What is the band gap of TiNi2Sn? It has none, as it is a metal. With a band gap of approximately 0.15 eV, HoNiSb is a narrow-gap material. With a band gap of 0.38 eV, ScNiSb is a narrow-gap material. NiTa3S6 has no band gap: it is a metal. For Sr4Sc2O6Ni2P2, the band gap is zero. E_g(DyNiSb) = 0.13 eV.